LaS1.86Se0.14 exhibits a band gap of 2.5 eV.

LaNiO3 is a metal (Eg = 0 eV).

The band gap of lanthanum monoxide is 0 eV, as it is metallic.

What is the band gap of LaOs2? It has none, as it is a metal.

What is the band gap of LaMgNi4? It has none, as it is a metal.

For LaPd2Ge2, the band gap is zero.

LaMnPO is a semiconductor whose band gap is 1.0 eV.

For La3Pd5Si, the band gap is zero.

The band gap of LaIr2Si2 is 0 eV, as it is metallic.

La2CoIrO6's band gap is approximately 0.26 eV.